Al₂Se₃
Bandgap: 3.1 eV

Cu2GeS2.4Se0.6
Bandgap: 1.57 eV

In₄Se₃
Bandgap: 0.65 eV

Cu₂CdGeSe₄
Bandgap: 1.2 eV

GaSe0.32Te0.68
Bandgap: 1.77 eV

Tl₂SnSe₃
Bandgap: 1.3 eV